Li6PS5Cl
Band gap: 3.88 eV

NaB3P2S10
Band gap: 3.42 eV